| Crystal | $E_g$ (eV) |
|---|---|
| AsPd5 | 0 |
| ZnAs | 0.9 |